MgPtSi is metallic, so its energy gap is 0 eV.

The energy gap of CeMg3 is 0 eV, as it is metallic.

The valence and conduction bands of MgSn(OH)6 are separated by 4.09 eV.

Al2Mg3 is metallic, so its energy gap is 0 eV.

Mg3N2 is known to have an energy gap of 2.8 eV.

The valence and conduction bands of Ca5Mg4(VO4)6 are separated by 2.59 eV.

MgCu2O3 has an energy gap of around 1.0 eV.

How wide is the energy gap in MgSe? It's about 4.05 eV.

How wide is the energy gap in Mg0.27Zn0.73O? It's approximately 3.92 eV.

For MgTi2O5, Eg = 3.6 eV.